What is the band gap of PtZr? It has none, as it is a metal. Pt₃Th₇ is a metallic conductor, and has no band gap. The band gap of Nb₅OPt₃ is 0 eV, as it is metallic. Ba₂Pt₉B₆ is a metal ($E_g$ = 0 eV). What is the band gap of Mo₃Pt? It has none, as it is a metal. Li₂PtO₃ has a 2.3 eV band gap. For PtS₂, $E_g$ = 0.95 eV. Pt₅Th is a metal ($E_g$ = 0 eV). BaPt₂Sb₂ has no band gap: it is a metal. PtBiTe is metallic, so its band gap is 0 eV.